The accepted value for the forbidden gap of Bi2Te1.584S1.416 is 0.2 eV. HfS2 is a semiconductor. Its forbidden gap is approximately 1.96 eV. The conduction band of MnS2 lies 2.0 eV above its valence band. BaZnSnS4 possesses a forbidden gap of about 3.25 eV. Take the forbidden gap of GeS0.39Se0.61 to be 1.33 eV. LiCu3TiS4 has a 2.23 eV forbidden gap.